Mg₂CoH₅
Bandgap: 2.0 eV

MgSiO₃
Bandgap: 8.8 eV

AgMg₃
Bandgap: 0 eV

MgB₇
Bandgap: 1.9 eV